Bandgap
- Rb3Ta2AsS11: 2.21 eV
- Rb2CuCl2Br2: 1.88 eV
- RbZn4As3: 0.58 eV
- Rb3Sb: 1.0 eV